Forbidden gap
- CsNbWO6: 3.5 eV
- zirconium dioxide: 5.8 eV
- cadmium orthogermanate: 3.15 eV
- BT2 (BaTi2O5): 3.4 eV
- Sr2Co(BO3)2: 3.5 eV
- tellurium dioxide: 3.8 eV